Band gap
- Ga0.2In0.8Sb: 0.23 eV
- Co(SbO₃)₂: 1.82 eV
- K₂SbF₂Cl₃: 4.01 eV
- GaAs0.25Sb0.75: 0.68 eV
- Sr₂InSbO₆: 4.2 eV
- KHgSbSe₃: 1.85 eV